Laboratory data

Q: What bulk modulus has been measured for Bi(SbTe2)3 (R-3m)?
A: 39 GPa.